The valence and conduction bands of CZTSe (Cu₂ZnSnSe₄) are separated by about 1.0 eV. How wide is the band gap in Zn0.51Ga0.49N0.49O0.51? It's approximately 2.65 eV.